For ruthenium diboride, the band gap is zero. RuS1.96 possesses a band gap of 1.38 eV. How wide is the band gap in lithium ruthenate? It's 0.11 eV. LaRu₄As₁₂ is metallic, so its band gap is 0 eV.